TmSbPd exhibits a bandgap of 0.09 eV. It takes 2.06 eV to lift an electron across the bandgap of Bi2Pd(SeO3)4. The bandgap of ThPd2B2C is 0 eV, as it is metallic. Te2Pd has no bandgap: it is a metal. Cs2PdBr6 is known to have a bandgap of 1.6 eV. PdS2 is known to have a bandgap of 0.7 eV. Nb2PdS5 is a metallic conductor, and has no bandgap. PdTl2 has no bandgap: it is a metal. PdH has no bandgap: it is a metal. Y2PdGe3 is a metal (E_g = 0 eV).